| Compound | E_g (eV) |
|---|---|
| CrI3 | 1.2 |
| AgIO4 | 1.69 |
| Ag3SI (β) | 1.11 |
| AuTeI | 0.9 |
| Te2I | 0.69 |
| I | 1.3 |
| Ge38Sb8I8 | 1.16 |
| LaI3 | 3.3 |
| Tl4CdI6 | 2.8 |
| Cd2P3I | 1.74 |